{"formula": "Li (Im-3m, at 453.7 K)", "source": "measured", "heat of fusion [kJ/mol]": 3}
{"formula": "Yb2Si2O7 (C2/m, at 2,182 K, by differential thermal analysis, on a powder)", "source": "measured", "heat of fusion [kJ/mol]": 151}
{"formula": "CaTiSiO5 (C2/c, at 1,656 K, by drop and solution calorimetry)", "source": "measured", "heat of fusion [kJ/mol]": 139}